Table 9. Forbidden gap of some solids
Material	$E_g$ (eV)
SbAs	0
PbSb2S4	1.13
HgSb4S8	1.68
SrPd2Sb2	0
Si2Sb2Te5	0.62
NaSb3F10	5.0